composition & method & value [muB per Mn atom] \\
\hline
La(MnGe)2 (I4/mmm, 4.2 K): Saturation magnetisation per Mn atom (net ferromagnetic component only, 4.2 K, 1.5 T) of LaMn1.3Fe0.7Ge2, with 35% of the Mn replaced by Fe, down from 1.45 muB without Fe & experiment & 0.62 \\
Co (P63/mmc): Effective magnetic moment per Mn atom dissolved dilutely in hcp Co, from the alloy's bulk saturation magnetization in fields up to 100 kOe; negative means opposed to the Co magnetization. Being a bulk value, it includes any moment lost by the surrounding Co atoms and is not the local Mn moment (uncertainty 0.5 muB) & experiment & -7.5 \\
Fe (Im-3m): Average local magnetic moment of a Mn solute atom in bcc Fe with 0.79 at.% Mn at room temperature (negative = antiparallel to the Fe magnetisation) & experiment & -0.82 \\